| Crystal | E_g (eV) |
|---|---|
| K2CdSnS4 | 2.2 |
| BaAu2S2 | 2.49 |